Band-gap energy
- K2SiF6: 9.6 eV
- KZrCuSe3: 0.9 eV
- KNiF3: 6.2 eV
- KClO4: 6.0 eV
- KYbSiS4: 2.34 eV
- K0.3MoO3: 0.15 eV